Values from experiment

MgPd3 (I4/mmm, powder) by measurement -> unit cell a = 3.923 Å, c = 15.653 Å
Ba2NbFeO6 (Pm-3m) by measurement -> unit cell a = 4.061 Å
Tl2SiF6 (Fm-3m, 100 K) by measurement -> unit cell a = 8.475 Å
Sn2Au (Pbca) by measurement -> unit cell a = 6.909 Å, b = 7.037 Å, c = 11.789 Å, 23.88 Å³ per atom
FeCuO2 (C2/m, powder, 4 K) by measurement -> unit cell c = 5.982 Å
Ba2CaMoO6 (Fm-3m) by measurement -> unit cell a = 8.38 Å
Hg2Ru2O7 (Fd-3m, 293 K) by measurement -> unit cell a = 10.201 Å, 12.06 Å³ per atom
C5H4BF2N2 (C2/m, 293 K) by measurement -> unit cell 10.12 Å³ per atom